AuIn is a metallic conductor, and has no band gap. Ga1.8In0.2O3 is a wide-gap material whose band gap is 4.36 eV. The band gap of In3Sn is 0 eV, as it is metallic. UPd2In is a metallic conductor, and has no band gap. PuPt2In7 is a metal, with no band gap. Consider TlPb2Br3I2, which has a band gap of 2.53 eV. BiOBr0.625I0.375 is characterized by a band gap of approximately 1.84 eV. For BiSeI, $E_g$ = 1.32 eV. The conduction band of Cs2TiBr2I4 lies about 1.04 eV above its valence band. Hg3Te2I2's band gap is 1.93 eV.